$E_g$(Cu2PHO5) = 3.2 eV. Rb4GeP4S12 exhibits a forbidden gap of about 3.0 eV. BaCd2P2 is a semiconductor. Its forbidden gap is 1.46 eV. ZnGeP2 is a semiconductor. Its forbidden gap is 2.2 eV.